Reported measurements

By experiment, one obtains for TaFe2 (P63/mmc, polycrystal, 295 K) a resistivity of 100 μΩ cm.
Measurements on Pd0.79Ag0.21 (Fm-3m, face-centred cubic solid solution, 298 K) yield a resistivity of 39 μΩ cm.
By experiment, one obtains for La3Te4 (I-43d, polycrystal, 295 K) a resistivity of 360 μΩ cm.
By experiment, one obtains for Tl (P63/mmc, polycrystal, 273 K) a resistivity of 15 μΩ cm.
Measurements on RuAs (Pnma, polycrystal, 300 K) yield a resistivity of 754 μΩ cm.
Measurements on Mo0.42Ta0.58 (Im-3m, 273 K) yield a resistivity of 25.5 μΩ cm.
By experiment, one obtains for Ba(FeAs)2 (I4/mmm, in the basal plane, 295 K) a resistivity of 260 μΩ cm.
By experiment, one obtains for Fe2.96Ir13.04 (Fm-3m, 295 K) a resistivity of 21.2 μΩ cm.
Measurements on As3W2 (C2/m, along b, 295 K) yield a resistivity of 315 μΩ cm.
Measurements on Ho2Al3Si2 (C2/m, 298 K) yield a resistivity of 17 μΩ cm.
Measurements on Ce (Fm-3m, polycrystal, 295 K) yield a resistivity of 74.4 μΩ cm.
Measurements on NbC (Fm-3m, 295 K) yield a resistivity of 35 μΩ cm.
By experiment, one obtains for Ca2Cu6P5 (I4/mmm, roughly, at room temperature, by a four-probe method, on a polycrystal) a resistivity of 9 μΩ cm.
By experiment, one obtains for Na3Cu4S4 (Pbam, along c, 295 K) a resistivity of 50 μΩ cm.
Measurements on Na3Si17 (Fd-3m, 300 K) yield a resistivity of 72 μΩ cm.
Measurements on Fe1.989Ni1.011 (Fm-3m, 295 K) yield a resistivity of 80.4 μΩ cm.